CaPtAs has no bandgap: it is a metal.

CaPtIn2 is a metal ($E_g$ = 0 eV).

The bandgap of CaNi2 is 0 eV, as it is metallic.

Consider CaTa2O6, which has a bandgap of approximately 4.0 eV.

Ca2MgSi2O7 possesses a bandgap of 7.0 eV.

Hf2InC is a metal ($E_g$ = 0 eV).